Values from experiment

In the laboratory, WS1.4Se0.6 (P63/mmc, monolayer, hexagonal monolayer) shows a hole mass of 0.5 m_e.
According to lab measurements, CuCl (F-43m) has a hole mass of 2 m_e.